Measured properties

[lab-measured] InSe (R3m, gamma-rhombohedral, along c): electron mass = 0.08 m_e